Bandgap
- Gd2CuO4: 1.41 eV
- CuYO2: 3.5 eV
- KCuLa2S6: 2.4 eV
- Ag3CuS2: 1.05 eV